AgMo6S8 is a metal (E_g = 0 eV).

AgBiI4 exhibits a band gap of approximately 1.72 eV.